composition	superconducting temperature (experimental) [K]
LaPd2Si2 (I4/mmm)	0.39
CeCoIn5 (P4/mmm, roughly, by electrical and magnetic measurements, on a single crystal)	2.3
PdPb2 (I4/mcm, by heat capacity, on a single crystal)	3
ErNi2B2C (I4/mmm)	10.5
BaNi2As2 (C2/m, by specific heat, on single crystals)	0.7
La3Se4 (I-43d, roughly, by point-contact Andreev reflection spectroscopy, on a polycrystal)	8
Ti3Sb (Pm-3n, from the magnetic susceptibility, on a polycrystal)	6.7
LaPt2 (Fd-3m)	0.46
Nb5OPt3 (P63/mcm)	3.8
LiGa2Rh (Fm-3m, by heat capacity and magnetic susceptibility, on a polycrystal)	2.4
ScIr2 (Fd-3m, though another report gives 1.03 K)	2.07
LiFeP (P4/nmm, at the transition's onset, by radio-frequency susceptibility, on a single crystal)	4.9